Table 4. Forbidden gap of some solids
Material	Eg (eV)
BaGe7P12	1.6
Li3InP2	1.99
LaZn3P3	0.4
P (black)	0.3